Values from experiment

## Fe (Im-3m): Migration energy barrier for the diffusion of one interstitial C atom in bcc iron (positive: height of the saddle point above the stable interstitial site)
Measured results
value: 0.87 eV

## GaP (F-43m, 1.5 K): Height of the deep O donor (0/+) level above the valence-band maximum in GaP, as the no-phonon threshold for exciting an electron from the valence band to the donor, dilute limit
Measured results
value: 1.453 eV